| Compound | Band-gap energy (eV) |
|---|---|
| lutetium manganite | 1.1 |
| lutetium nitride (LuN) | 1.6 |
| Lu0.5Pr0.5VO4 | 3.21 |
| Lu0.5Ho0.5VO4 | 3.68 |
| Lu0.5Tm0.5VO4 | 3.66 |
| LuB2Ru3 | 0 |
| lutetium dihydride (LuH2) | 0 |
| ZnLu2S4 | 3.7 |
| La3LuSe6 | 1.26 |
| MgGa2Se4 (I-4) | 2.96 |